What is the band gap of PbIn6Te10? It is 1.08 eV. How wide is the band gap in Ga0.8In1.2Se3? It's 2.19 eV. UIn3 is a metallic conductor, and has no band gap. Nd4InSbS9 is a semiconductor. Its band gap is around 2.12 eV. With a band gap of around 1.8 eV, Al0.08In1.92Se3 is a semiconductor. Take the band gap of Na0.75Cu0.25In5S8 to be 1.85 eV.